The band gap is 0 eV for SnMo6Se8, 1.92 eV for SnS1.74Se0.26, 1.26 eV for Tl2SnHgSe4, 2.28 eV for LaS0.254Se0.746F, 3.0 eV for K2Zn3Se4 and 2.01 eV for Na0.35K0.65AsSe2.